| Crystal | Eg (eV) |
|---|---|
| InP | 1.35 |
| InTlSnS₄ | 1.8 |
| Ba₃In₂O₆ | 2.8 |
| Cd(InTe₂)₂ | 1.15 |
| Bi₂Ir₂O₇ | 0 |
| IrSn₂ | 0 |